NdZnAsO possesses a band gap of about 1.9 eV.

Rb2Ba(MoO4)2 has a 4.4 eV band gap.

TiO2 (rutile) is a semiconductor whose band gap is 3.0 eV.

E_g(CaFe2O4) = 1.9 eV.